Experimental results

composition, source, value [muB per (Cr+Mn) atom]
"Cr2GaC (P63/mmc, film, 30 K): Net magnetic moment per metal atom (averaged over Cr and Mn) with 50% of Cr replaced by Mn, apparently saturated, at 30 K in a 5 T in-plane field; non-collinear order suggested", lab-measured, 0.67